NiPS3
Band gap: 1.6 eV

Mn2Ga2S5
Band gap: 1.58 eV

YMo6S8
Band gap: 0 eV

Ba2As1.25Sb0.75S5
Band gap: 1.82 eV

IrS2
Band gap: 0.9 eV

OsS2
Band gap: 2.0 eV

PrSF
Band gap: 2.6 eV

CuPS3
Band gap: 2.2 eV

Li4P2S6
Band gap: 3.74 eV

AgYSiS4
Band gap: 3.18 eV